Yttrium platinum antimonide is characterized by a band gap of around 0.16 eV.

The accepted value for the band gap of yttrium gallium garnet (Y₃Ga₅O₁₂) is 6.6 eV.

The band gap of yttrium manganate is about 1.28 eV.

YTOS (Y₂Ti₂O₅S₂) has a 1.9 eV band gap.